Measured properties

[lab-measured] LiC (Immm, powder): Cell volume per A2C2 formula unit (A = alkali metal) with all Li replaced by Na (x = 1, the Immm form of Na2C2, isotypic with Li2C2), up from 47.94 A^3 in Li2C2: value = 72.22 A^3 per A2C2 formula unit